Experimental results

V2Pb3O8 (R-3m) by measurement -> unit cell a = 5.98 Å, c = 20.48 Å, 16.3 Å³ per atom
HfIr3B4 (P63/m) by measurement -> unit cell a = 7.55 Å, c = 3.49 Å
AlCdCl4 (P-1) by measurement -> unit cell b = 6.55 Å
CsFe2Se3 (Cmcm, powder, 300 K) by measurement -> unit cell c = 5.69 Å
Rb2TcF6 (P-3m1, 200 K) by measurement -> unit cell a = 5.95 Å, c = 4.76 Å
ZrPt8 (I4/mmm, polycrystal) by measurement -> unit cell a = 8.41 Å, c = 3.96 Å
C8H8Cl2CuNO2 (P-1, 296 K) by measurement -> unit cell 11.3 Å³ per atom
CuO (C2/c, powder, monoclinic (tenorite), 300 K) by measurement -> unit cell a = 4.69 Å, b = 3.42 Å, c = 5.13 Å
SnPS3 (Pc) by measurement -> unit cell a = 6.53 Å, b = 7.49 Å, c = 11.32 Å
KGdPdO3 (C2/m, 294 K) by measurement -> unit cell 15.0 Å³ per atom
Ca10(PO4)6(OH)2 (P63/m, powder, hexagonal apatite) by measurement -> unit cell a = 9.42 Å, c = 6.89 Å
C8H3S3 (C2/c, 160 K) by measurement -> unit cell 12.7 Å³ per atom
HoH3(CO2)3 (R3m, powder) by measurement -> unit cell a = 10.39 Å, c = 3.95 Å
Co3Sn0.95In1.05S2 (R-3m) by measurement -> unit cell a = 5.32 Å, c = 13.49 Å
K4SnSb2F14 (P-1, 298 K) by measurement -> unit cell 16.5 Å³ per atom
DyH9C4N2O8 (Pca21, 180 K) by measurement -> unit cell a = 18.24 Å, b = 6.58 Å, c = 7.61 Å, 9.5 Å³ per atom